Another example is Sr₃BiN, with a band gap of 0.89 eV. Bi₂O₂NCN has a 1.8 eV band gap. Another example is Ni(CN)₂, with a band gap of around 2.0 eV. SrTiN₂ is characterized by a band gap of around 1.63 eV. Si₂Al₄O₄N₄ is a wide-gap material whose band gap is 5.0 eV. The conduction band of C₁₆H₂₄Cl₄CuN₂ lies about 2.53 eV above its valence band.